Laboratory data

Task: give the experimental result for Mn3TeO6 (R-3, powder, 5 K).
Answer: unit cell a = 8.852 Å, c = 10.65 Å

Q: What unit cell has been measured for Ag2GeS3 (Cmc21, powder, 300 K)?
A: a = 11.788 Å, b = 7.075 Å, c = 6.343 Å.

Q: What unit cell has been measured for Ca9Zn4.09Bi9 (Pbam, 120 K)?
A: a = 12.59 Å, b = 22.069 Å.

Task: give the experimental result for NiS2 (Pa-3).
Answer: unit cell a = 5.687 Å, 15.33 Å³ per atom

Q: What unit cell has been measured for Tb3GaN (Pm-3m, powder)?
A: a = 4.755 Å.

Task: give the experimental result for LaHTe (P-6m2).
Answer: unit cell a = 4.22 Å

Task: give the experimental result for Ni0.2Co1.8B (I4/mcm, nanostructure, 293 K).
Answer: unit cell a = 5.018 Å, c = 4.203 Å

Task: give the experimental result for Ba0.99Y0.01TiO3 (P4mm, 295 K).
Answer: unit cell a = 3.99 Å, c = 4.032 Å

Task: give the experimental result for C7H7NO2 (Pc, 296 K).
Answer: unit cell 9.04 Å³ per atom

Task: give the experimental result for In2Se3 (P61).
Answer: unit cell a = 7.129 Å, c = 19.381 Å

Task: give the experimental result for Na3CuPCO7 (P21/m, 300 K).
Answer: unit cell 11.52 Å³ per atom

Q: What unit cell has been measured for HfMn2 (P63/mmc)?
A: a = 4.995 Å, c = 8.213 Å, 14.79 Å³ per atom.

Task: give the experimental result for PbSe0.385S0.615 (Fm-3m).
Answer: unit cell a = 6.033 Å

Task: give the experimental result for Fe2P2O7 (P21/c, 296 K).
Answer: unit cell 10.37 Å³ per atom

Q: What unit cell has been measured for AlCuH28S2ClO22 (P-1)?
A: 9.32 Å³ per atom.

Q: What unit cell has been measured for EuRhGe3 (I4mm)?
A: a = 4.413 Å, c = 10.091 Å.